Pb0.9Cd0.1I2 (E_g = 2.4 eV) is a semiconductor.

It takes around 1.7 eV to lift an electron across the band gap of bismuth(III) iodide.

RbPb2Br4I has a 2.94 eV band gap.

BiOBr0.625I0.375 has a wider band gap (1.84 eV) than pentasilver orthoperiodate (Ag5IO6) (1.4 eV).

Cesium iodate (CsIO3) possesses a band gap of 4.2 eV.